The bandgap is 0.3 eV for Bi2Te2Se, 2.88 eV for BaGa2SiSe6, 3.67 eV for Pb2NbO2(SeO3)2Cl and 1.06 eV for LiAsSe2.